Table 6. Band gap of some solids
Material	Eg (eV)
BaC6	0
KPb2C2O6F	3.9